PdGa5 is a metal (E_g = 0 eV).

Ga2.5As1.5Se1.5 is known to have a bandgap of 1.6 eV.

The bandgap of CePd2Ga is 0 eV, as it is metallic.

For Li3GaP2, E_g = 2.18 eV.

For TlGaSe2, E_g = 1.93 eV.

Lu2CoGa8 is a metal, with no bandgap.